Experimental results

| composition | unit cell, measured |
|---|---|
| Ca2BN2F (Pnma) | c = 9.966 Å |
| Ti0.295Zr0.325Hf0.272Mo0.077Cr0.010Co0.021 (Im-3m, bcc A2 solid solution) | a = 3.448 Å |
| TeAuBr8 (P-1) | 33.77 Å³ per atom |
| LiNdGeO4 (Pbcn) | a = 5.096 Å, b = 11.923 Å, c = 5.399 Å, 11.72 Å³ per atom |
| Be3Al2Si6O18 (P6/mcc) | a = 9.21 Å, c = 9.17 Å, 11.61 Å³ per atom |
| Eu2Si3Ag (Fddd) | a = 8.42 Å, b = 14.585 Å, c = 17.864 Å, 22.85 Å³ per atom |
| H6C2N2O (P21/c, 223 K) | 8.90 Å³ per atom |
| La(OH)3 (P63/m, powder, hexagonal) | a = 6.529 Å, c = 3.859 Å |
| Eu2O3 (Ia-3) | a = 10.868 Å, 16.05 Å³ per atom |
| BaSO4 (Pnma, powder) | c = 7.155 Å |
| H5C6ICl2 (P21/c, 100 K) | 14.07 Å³ per atom |
| YPO4 (I41/amd) | a = 6.895 Å, c = 6.028 Å, 11.94 Å³ per atom |
| HoNi4B (P6/mmm, polycrystal, 300 K) | a = 4.97 Å, c = 6.942 Å |
| K2B4O7 (P-1) | 11.92 Å³ per atom |
| Fe5PB2 (I4/mcm, powder, tetragonal Cr5B3 type, 20 K) | a = 5.477 Å, c = 10.349 Å |
| ErAgW2O8 (C2/m) | 12.60 Å³ per atom |